SiB₃ is a semiconductor. Its band gap is 2.0 eV. Cr₂B₅ has no band gap: it is a metal. With a band gap of 5.3 eV, InBO₃ is an insulator. NiB is a metallic conductor, and has no band gap. The accepted value for the band gap of BN (hexagonal) is approximately 5.96 eV. CaB₆ possesses a band gap of approximately 1.0 eV. B₂OsY is a metal (E_g = 0 eV). With a band gap of 0.5 eV, B₆Si is a semiconductor. UB₁₂ is a metal, with no band gap. For ZrB, the band gap is zero.